Some typical values of the band gap are 8.3 eV for Ca2P2O7, 4.4 eV for CaTa4O11, 4.5 eV for Ca2InSbO6 and 3.4 eV for CaLa2Ti3O10.